Energy gap
- EuErCuSe₃: 1.79 eV
- Ga0.90In0.10Se: 1.92 eV